Values from experiment

Fe2As (P4/nmm, polycrystal): Solubility limit of Sb in tetragonal Fe2As at 800 degC, in equilibrium with bcc Fe and hexagonal Fe1+x(Sb,As), as Sb's share of all atoms in the Fe2As phase (about 8% of the As sites); a phase-equilibrium limit, not an enthalpy by measurement -> value 2.8 mol %
Ta2C (P-3m1, polycrystal): Solubility limit of Zr in carbon-ordered alpha-Ta2C at 1500 degC, as the approximate percentage of Ta atoms replaced by Zr, in equilibrium with Ta-rich metal and Zr-rich monocarbide by measurement -> value 20 mol %